LiH3(SeO3)2
Band gap: 4.9 eV

Ba1.8H2.6I
Band gap: 3.1 eV

CsH3(SeO3)2
Band gap: 4.77 eV

Ca5As2(NH)2
Band gap: 2.01 eV

indium hydroxide
Band gap: 5.15 eV

lanthanum(III) hydride
Band gap: 1.87 eV